Another example is tantala (Ta2O5), with a bandgap of about 4.0 eV.

Rb6Ta4S25 has a bandgap of about 2.35 eV.